{"formula": "Ni1.2Mg0.8GeO4 (Fd-3m)", "source": "experimental", "unit cell": "a = 8.22 Å"}